It takes about 2.38 eV to lift an electron across the band gap of Zn0.51Mn0.49Ga2Se4.

With a band gap of 2.38 eV, PbGa2S4 is a semiconductor.

ThGa2 is a metal, with no band gap.

Ga0.999Eu0.001N is a wide-gap material whose band gap is about 3.39 eV.

Ga2O3 (β) exhibits a band gap of around 4.85 eV.

Ga4B2O9 possesses a band gap of 4.46 eV.